The valence and conduction bands of Hg0.85Mn0.15Se are separated by 0.41 eV. Eg(LiGaSe₂) = 3.57 eV.